Take the bandgap of NiCl₂ to be 4.7 eV. Consider Cs₂UCl₆, which has a bandgap of 3.17 eV. Al₂Ag₂Bi₂S₃Cl₈ is a semiconductor. Its bandgap is 2.2 eV. For Nb₃Cl₈, the bandgap is 1.12 eV. How wide is the bandgap in Hg₇InS₆Cl₅? It's approximately 2.54 eV. The bandgap of CsBa₂GeS₄Cl is 3.33 eV.